ZnBi12O20
Band gap: 2.69 eV

Cu2ZnSnS0.92Se3.08
Band gap: 1.19 eV